Table 6. Band gap of some solids
Material	$E_g$ (eV)
Ti4O7	0.25
Cu3O4V	1.17
Ba3SiO	0.62
TeO2	3.8
SrNb2V2O11	2.01
MgTiO3	3.7
NdNiO3	0.2
Zn0.5Mg0.5Ga2O4	4.75
CeSbSe2O	0.6
YFeO3	2.6